Sr2MnGe2O7 is a wide-gap material. Its forbidden gap is 3.5 eV.

The conduction band of Mg2Ge0.8Si0.2 lies approximately 0.71 eV above its valence band.

It takes 2.36 eV to lift an electron across the forbidden gap of Cu0.65Ga0.615Ge0.375S2.

In2Ge2O7 is characterized by a forbidden gap of 4.43 eV.